GaP0.5As0.5 is a semiconductor whose band gap is 2.03 eV. The band gap in Ni3(PO4)2 amounts to 4.74 eV.